Measurements on CrN (Fm-3m, film) yield a unit cell of a = 4.17 Å.
By experiment, one obtains for C14H12Br2N8O4Pd (P-1, 293 K) a unit cell of 11.5 Å³ per atom.
Measurements on Al6Fe (Cmcm) yield a unit cell of c = 8.79 Å.
Measurements on C11H12O (P-1, 200 K) yield a unit cell of 9.1 Å³ per atom.
By experiment, one obtains for Ca2InPd2 (C2/c) a unit cell of a = 10.18 Å, b = 5.74 Å, c = 8.13 Å.
By experiment, one obtains for Y5Fe2Te2 (Cmcm) a unit cell of a = 3.96 Å, b = 15.06 Å, c = 15.22 Å, 25.2 Å³ per atom.
Measurements on ZnFe2O4 (Fd-3m, nanostructure) yield a unit cell of a = 8.45 Å.
Measurements on HfSe2 (P-3m1, 1T, 20 K) yield a unit cell of a = 3.76 Å.
Measurements on NbC0.66N0.33 (Fm-3m) yield a unit cell of a = 4.45 Å.
By experiment, one obtains for TiH8C4NO10 (P6422, 130 K) a unit cell of a = 8.93 Å, c = 10.89 Å, 10.5 Å³ per atom.
Measurements on Gd0.49Sm0.51ScO3 (Pnma, orthorhombic perovskite, Pnma setting) yield a unit cell of a = 5.75 Å, b = 7.95 Å, c = 5.51 Å.
By experiment, one obtains for K0.9Na0.1MgF3 (Pm-3m, 293 K) a unit cell of a = 3.98 Å.
By experiment, one obtains for Nd3GdAl4O12 (Pnma, 295 K) a unit cell of c = 5.31 Å.
By experiment, one obtains for ZnCu2SnS4 (I-4, film) a unit cell of a = 5.41 Å, c = 10.82 Å.
By experiment, one obtains for Cu0.25Mn0.75SeO3 (Pnma, 295 K) a unit cell of a = 6.07 Å, b = 7.83 Å, c = 5.15 Å.
Measurements on CsPbBr0.3Cl2.7 (Pnma) yield a unit cell of a = 7.95 Å, b = 11.3 Å, c = 7.95 Å.